With a band gap of approximately 1.55 eV, Sn3N4 is a semiconductor.

Another example is ThNF, with a band gap of 3.0 eV.